The band gap of Cr3B4 is 0 eV, as it is metallic. HoCrO3 is a wide-gap material whose band gap is approximately 3.29 eV. Cs2Cr3As3 is metallic, so its band gap is 0 eV. Zr2Co is a metal (E_g = 0 eV). The valence and conduction bands of BiCoO3 are separated by 1.7 eV. The valence and conduction bands of Co(SiP)3 are separated by around 1.46 eV.